The forbidden gap is 1.35 eV for In₂Se₃ (R3m), 1.07 eV for SnZrSe₃, 1.63 eV for Cu₂ZnGeSe₄ and 1.66 eV for HfS1.2Se0.8.